Consider K₃WO₃F₃, which has a bandgap of 4.3 eV.

What is the bandgap of Ti0.993V0.007O2? It is about 3.18 eV.

Sr₂GaO₃CuS (Eg = 2.43 eV) is a semiconductor.

Lanthanum phosphate (LaPO₄)'s bandgap is 8.7 eV.

It takes 8.3 eV to lift an electron across the bandgap of calcium pyrophosphate (Ca₂P₂O₇).

It takes about 4.0 eV to lift an electron across the bandgap of lithium niobate.

The bandgap in LiNb0.25Ta0.75O3 amounts to 4.18 eV.

Sr₂NiTeO₆'s bandgap is 3.71 eV.

Take the bandgap of Sr0.95Ti0.995Cu0.005O3 to be 3.3 eV.

The bandgap in La₂CoIrO₆ amounts to approximately 0.26 eV.